Tl₄SiS₄ possesses a band gap of around 2.2 eV.

Li₂NiSn₃S₈ is a semiconductor whose band gap is around 1.35 eV.

With a band gap of 2.3 eV, CdSc₂S₄ is a semiconductor.

Dierbium trisulfide has a band gap of 2.58 eV.